The valence and conduction bands of antimony telluroiodide are separated by around 1.28 eV.

For Pb0.1Cd0.9I2, E_g = 2.96 eV.

Pb0.9Cd0.1I2 has a bandgap of 2.4 eV.

Potassium iodate (KIO3) exhibits a bandgap of approximately 4.02 eV.

E_g(iridium(III) iodide (IrI3)) = 1.49 eV.

E_g(rubidium iodide) = 6.1 eV.

BiOBr0.875I0.125 is a semiconductor. Its bandgap is about 2.0 eV.

BiBr0.5I0.5 has a 0.1 eV bandgap.

Cs2SnI2Cl2's bandgap is 2.62 eV.

For Hg3Te2I2, the bandgap is around 1.93 eV.